The band gap of LiIO3 is around 4.37 eV.

How wide is the band gap in LiBr? It's 7.6 eV.

The band gap in LiZnPS4 amounts to 3.38 eV.

It takes around 3.94 eV to lift an electron across the band gap of Li2SrSiS4.